EuZnSn (Pnma, at 4.2 K, by Mössbauer spectroscopy, for Sn) by measurement -> hyperfine field 12.8 T